The valence and conduction bands of GaNb4S8 are separated by about 0.13 eV. SnMo6S8 has a forbidden gap of 0 eV. It is a metal. Sm2Ti2S2O5 has a forbidden gap of approximately 2.0 eV. Ca2SnS4 possesses a forbidden gap of 2.32 eV. Ag2S (monoclinic) possesses a forbidden gap of 1.0 eV. AsI3(S8)3 exhibits a forbidden gap of around 2.31 eV. NbPS is metallic, so its forbidden gap is 0 eV. Take the forbidden gap of Na2ZnSn2S6 to be 2.71 eV. The forbidden gap of Na8Sn2(Ge2S6)2 (2.06 eV) is narrower than that of Cu0.675Ga0.62Ge0.365S2 (2.24 eV).